The band gap is 1.7 eV for CsHfCuS₃, 1.68 eV for CuGaSe₂, 1.75 eV for CuBi₂O₄, 0.93 eV for Cu0.2Ag0.8InTe2, 1.04 eV for Cu₂Ga₄Te₇, 0.6 eV for YCuTe₂, 0 eV for CuS₂, 1.41 eV for Cu1.85Zn0.66Cd0.44SnS4.1, 3.5 eV for CuYO₂ and 1.4 eV for CuTeBr.